Measured properties

| composition | value [nm], measured |
|---|---|
| KBr (Fm-3m): Wavelength of the main Tl+ photoluminescence band (Stokes-shifted dopant emission, excited in the A, B or C absorption band) in KBr with 0.0125 mol% Tl on K sites; approximate peak position | 320 |
| BaF2 (Fm-3m, 295 K): Peak wavelength of the ultraviolet absorption band that Pb2+ doping introduces inside the band gap of BaF2, at room temperature, with a nominal 0.5 mol% PbF2 (a dopant band, not the host's edge) | 203.2 |
| ZrCu (Pm-3m): Lattice constant c of the monoclinic Cm martensite (16-atom cell, unique axis b) formed by quenching CsCl-type CuZr | 0.5311 |
| LiNbO3 (R3c): Blue shift of the ultraviolet absorption edge of LiNbO3 on doping with 1 mol% Sc2O3, relative to undoped LiNbO3; positive means a move to shorter wavelength (higher energy) | 10 |
| KClO3 (P21/m): Peak wavelength of the optical absorption band, stable at room temperature, that irradiation adds to KClO3, attributed to the ozonide ion O3- on a chlorate site (a chlorate ion that has lost its Cl atom, i.e. a Cl vacancy); the assignment is tentative, Cl2O6 being the review's alternative | 461 |
| LaB6 (Pm-3m, nanostructure): Wavelength of the visible absorption minimum (the transmission window at the screened plasma edge) of LaB6 nanopowder with 20% of the La replaced by Sr, red-shifted from 591 nm in undoped LaB6 | 602 |
| LiYbF4 (I41/a): Wavelength of the strongest Yb3+ 4f-4f (2F7/2 to 2F5/2) absorption peak in LiYb(1-x)Lu(x)F4 with x = 0.961 (3.9% Yb in LiLuF4), for light polarised both along and across c; a peak position, not a shift from LiYbF4; the peak moves only very slightly between 293 and 63 K | 960 |
| Si3N4 (P63/m, powder, 15 K): Peak wavelength at 15 K of the broad blue photoluminescence assigned to transitions between in-gap levels created by nitrogen vacancies in lightly Al/O-doped beta-Si3N4; the N site is not resolved | 460 |